B2Ir3La is a metal, with no band gap. For triboron silicide, the band gap is 2.0 eV.